Values from experiment

composition & method & positron lifetime [ps] \\
\hline
Ge (Fd-3m) & experiment & 228 \\
Sn (I41/amd, on an annealed sample) & experiment & 197 \\
Gd (P63/mmc, by positron annihilation spectroscopy, on a well-annealed pure specimen) & experiment & 201 \\